Band gap
- KSb: 0.9 eV
- Cs4CuSb2Cl12: 1.0 eV
- diantimony triselenide: 1.2 eV
- InAs0.4Sb0.6: 0.1 eV
- antimony trifluoride (SbF3): 4.3 eV
- HoNiSb: 0.15 eV